{"formula": "B5.6C (R-3m)", "source": "lab-measured", "elastic constant C13 [GPa]": 63.5}
{"formula": "CeRhIn5 (P4/mmm, tetragonal HoCoGa5 type, 300 K)", "source": "lab-measured", "elastic constant C13 [GPa]": 54}
{"formula": "Te (P3121)", "source": "lab-measured", "elastic constant C13 [GPa]": 26}
{"formula": "MgCO3 (R-3c)", "source": "lab-measured", "elastic constant C13 [GPa]": 59.6}
{"formula": "GaN (P63mc, doped, wurtzite, 300 K)", "source": "lab-measured", "elastic constant C13 [GPa]": 93.4}
{"formula": "N2 (P63/mmc, 47.5 K)", "source": "lab-measured", "elastic constant C13 [GPa]": 1.274}
{"formula": "Ru (P63/mmc)", "source": "lab-measured", "elastic constant C13 [GPa]": 168}
{"formula": "UPt3 (P63/mmc)", "source": "lab-measured", "elastic constant C13 [GPa]": 170}
{"formula": "SiO2 (P3221, 296 K)", "source": "lab-measured", "elastic constant C13 [GPa]": 11.94}
{"formula": "Mn3Sn (P63/mmc, hexagonal kagome, antiferromagnetic, 300 K)", "source": "lab-measured", "elastic constant C13 [GPa]": 18.1}
{"formula": "CdS (P63mc)", "source": "lab-measured", "elastic constant C13 [GPa]": 47.3}
{"formula": "GaSe (P-6m2, 295 K)", "source": "lab-measured", "elastic constant C13 [GPa]": 12}
{"formula": "CrSi2 (P6422)", "source": "lab-measured", "elastic constant C13 [GPa]": 82.6}
{"formula": "AgGaSe2 (I-42d)", "source": "lab-measured", "elastic constant C13 [GPa]": 52.6}
{"formula": "ZnS (P63mc)", "source": "lab-measured", "elastic constant C13 [GPa]": 50.9}
{"formula": "Ge3Pb5O11 (P3, 298 K)", "source": "lab-measured", "elastic constant C13 [GPa]": 18.9}